How wide is the band gap in TlGaSn₂Se₆? It's 1.86 eV. The conduction band of Ge₂SeS lies 1.28 eV above its valence band. Gd₄O₄Se₃ has a 1.46 eV band gap. Zn₅CdSe₆ has a band gap of 2.43 eV.